FeSi2
Gap: 0.85 eV

Fe2Ge2La
Gap: 0 eV

Cs2FeAgCl6
Gap: 1.55 eV

Fe(IO3)3
Gap: 2.1 eV